CsZnGdTe3's bandgap is around 2.12 eV. Cu0.75Ag0.2InTe2 possesses a bandgap of 0.93 eV. Cd5Te4Se is a semiconductor. Its bandgap is approximately 1.43 eV. Mo6Te6I2 is a metallic conductor, and has no bandgap. GaTe is a semiconductor whose bandgap is 1.66 eV. BaCuTeF (E_g = 2.3 eV) is a semiconductor. It takes 2.08 eV to lift an electron across the bandgap of Ba3Ge2O4Te3. CsZnDyTe3 (E_g = 2.12 eV) is a semiconductor. E_g(CrSiTe3) = 0.4 eV. Te3Cl2 possesses a bandgap of about 1.52 eV.